For AgInGeSe4, Eg = 1.58 eV.

Take the bandgap of Cd2GaAgS4 to be 2.28 eV.

Another example is silver aluminum ditelluride, with a bandgap of 2.27 eV.

Cs1.96K0.04AgBiBr6 (Eg = 1.75 eV) is a semiconductor.

The conduction band of AgTlSe2 lies 0.72 eV above its valence band.

For disilver carbonate, the bandgap is about 2.5 eV.

The valence and conduction bands of silver bismuth ditelluride are separated by 0.3 eV.

The bandgap of disilver monofluoride (Ag2F) is 0 eV, as it is metallic.

For AgIn2, the bandgap is zero.

AgInS2 (chalcopyrite)'s bandgap is approximately 1.9 eV.